Laboratory data

composition	value (measured) [1e-6 1/K]
SiO2 (P41212, along c, 293 K): Linear thermal expansion coefficient along c at 20 °C of SiO2 in the α-quartz structure (P3221) instead of cristobalite (P41212). This is quartz's own coefficient, not a difference; positive = expands on heating	7.43
SiC (F-43m, 4-layer polytype, along c, 300 K): Linear thermal expansion coefficient along c at 300 K of SiC with hexagonal 4H (P63mc) instead of zinc-blende stacking (the hexagonal phase's own value, not a difference)	2.494
Ti (P63/mmc, polycrystal, 300 K): Volumetric thermal expansion coefficient of omega-Ti (P6/mmm) at 300 K and ambient pressure; hcp alpha-Ti measured in the same way has 24.67e-6 1/K, so the change from hcp to omega leaves it almost the same	25.09